Cu6PS5Br is known to have a band gap of approximately 2.2 eV. CsPbBr1.5Cl1.5 (Eg = 2.72 eV) is a semiconductor. Bi4Br3IO4 (Eg = 2.02 eV) is a semiconductor. The band gap is 2.79 eV in CsPbBr0.6Cl2.4, against 2.71 eV in CsSnCl2.7Br0.3. GdBrH2 is known to have a band gap of approximately 2.66 eV. How wide is the band gap in CsBr? It's 7.3 eV. Nb3Br8 is characterized by a band gap of about 0.37 eV. For Bi2Ti4O11, the band gap is 3.24 eV. What is the band gap of Bi2Pt? It has none, as it is a metal.